LaNi₂Ge₂ is a metal, with no band gap. La₄Ge₃S₆O₆ has a 3.67 eV band gap. How wide is the band gap in LaBi₂ClO₄? It's around 2.79 eV. La₃Se₄ is a metallic conductor, and has no band gap. LaNiPO is a metal, with no band gap. LaNi₃Cu₂ has no band gap: it is a metal.